{"formula": "WSe2 (P63/mmc, at 1550 nm, layered, uniaxial, optically negative)", "source": "measured", "birefringence": 1.34}
{"formula": "Te2P2O9 (Cc, at 1013.98 nm)", "source": "measured", "birefringence": 0.1061}
{"formula": "RbBe2BO3F2 (R32, at 400 nm)", "source": "measured", "birefringence": 0.078}
{"formula": "CdSiP2 (I-42d, at 1060 nm, optically negative)", "source": "measured", "birefringence": 0.05}